The band gap is 0 eV for CeNiGe2, 0 eV for UMn2Ge2, 0 eV for LaIrGe3, 1.07 eV for Cs2ZnGe3Te8, 0.2 eV for GeSbBiTe4 and 0 eV for Ge7Ir3.